RbSc(SeO3)2 is characterized by a bandgap of around 4.9 eV.

The bandgap in NaH3(SeO3)2 amounts to 4.95 eV.

For CdLa2O2Se2, the bandgap is about 3.3 eV.

With a bandgap of 3.5 eV, potassium calcium niobate is a wide-gap material.

Tetratitanium heptaoxide possesses a bandgap of about 0.25 eV.

Y2O2Bi has a bandgap of 0 eV. It is a metal.

Tristrontium magnesium disilicate possesses a bandgap of around 5.96 eV.

What is the bandgap of Ag2ZrF2(SeO3)2? It is 3.12 eV.

Dicalcium magnesium disilicate (Ca2MgSi2O7) is an insulator. Its bandgap is 7.0 eV.

Consider ferrous orthotitanate (Fe2TiO4), which has a bandgap of 2.12 eV.